Pb₁₉As₂₆S₅₈ (Eg = 1.59 eV) is a semiconductor.

Eg(CsPb2Cl3.57Br1.43) = 4.1 eV.

PbTe0.5Se0.35S0.15 exhibits a gap of 0.33 eV.

KPbBiSe₃ (Eg = 0.58 eV) is a semiconductor.